Laboratory data

Experiment gives IrO2 (P42/mnm, 298 K) a formation enthalpy of -243 kJ/mol. Experiments find that MgV2O6 (C2/m, 298 K) has a formation enthalpy of -2200 kJ/mol. Experiments find that Ni2SiO4 (Pnma, olivine, 298.15 K) has a formation enthalpy of -1397 kJ/mol. Experiments find that CaH4SO6 (C2/c, at 298 K) has a formation enthalpy of -2023 kJ/mol. Experiments find that CrF4 (P42/mnm, give or take 0.027, at 298 K, from gas-phase and heterogeneous equilibria) has a formation enthalpy of -1203 kJ/mol. Experiments find that Zr2Ga (I4/mcm, give or take 0.022, by direct synthesis calorimetry) has a formation enthalpy of -160 kJ/mol. Experiment gives Mg1.935Pd1.065 (Fd-3m, Mg2Pd intermetallic, 298 K) a formation enthalpy of -168 kJ/mol. Experiment gives ZnCO3 (R-3c, powder, 298.15 K) a formation enthalpy of -820 kJ/mol. Experiment gives ZnSO4 (Pnma, powder) a formation enthalpy of -983 kJ/mol. Experiment gives CaF2 (Fm-3m, 298 K) a formation enthalpy of -1220 kJ/mol. Experiments find that NaTl (Fd-3m) has a formation enthalpy of -37.65 kJ/mol. Experiments find that CoTiO3 (R-3, 298 K) has a formation enthalpy of -1208 kJ/mol.